The accepted value for the band gap of CsHf0.5W1.5O6 is approximately 3.5 eV.

For CrOCl, the band gap is 2.8 eV.

Cr is a metallic conductor, and has no band gap.

IrCr3 is a metal, with no band gap.

With a band gap of approximately 3.2 eV, CuCrO2 is a wide-gap material.

The valence and conduction bands of MnCr2O4 are separated by 2.5 eV.

The valence and conduction bands of SrCrO4 are separated by 2.44 eV.

CrTaO4 is a semiconductor. Its band gap is approximately 2.82 eV.

HgCr2S4 is a semiconductor. Its band gap is approximately 1.4 eV.

Consider Bi2CrO6, which has a band gap of about 2.05 eV.